Laboratory data

Measurements on Ge (Fd-3m, roughly, to the β-tin structure, at room temperature, from the thermoelectric power, on a single crystal) yield a transition pressure of 10 GPa.
By experiment, one obtains for GeV4S8 (F-43m, to an orthorhombic structure, complete at 54 GPa, at room temperature, by x-ray diffraction, on a powder) a transition pressure of 34 GPa.
Measurements on FeCr2O4 (Fd-3m, roughly, to a tetragonal structure, at room temperature) yield a transition pressure of 12 GPa.
Measurements on YbVO4 (I41/amd, roughly, to the scheelite type, by optical absorption, on a single crystal) yield a transition pressure of 7.3 GPa.
Measurements on SnI4 (Pa-3, roughly, the onset of a change to the crystalline phase CP-II, by x-ray diffraction) yield a transition pressure of 7.2 GPa.
Measurements on ThC2 (C2/c, roughly, to a C2/m structure, complete by 11.66 GPa, at 300 K, by synchrotron x-ray diffraction, on a polycrystal) yield a transition pressure of 9.02 GPa.
By experiment, one obtains for CaWO4 (I41/a, to the fergusonite structure, at room temperature, by x-ray diffraction, on a powder) a transition pressure of 10.8 GPa.
Measurements on MgH6CO6 (P21/c, to a phase of the same symmetry with tilted carbonates, at room temperature, by x-ray diffraction, on single crystals and powder) yield a transition pressure of 2.4 GPa.